When AuGa2 (Fm-3m, 293 K) is measured, the resistivity is 13 μΩ cm.
Researchers measured ThAsSe (P4/nmm, in the basal plane, 295 K) and found that its resistivity is 220 μΩ cm.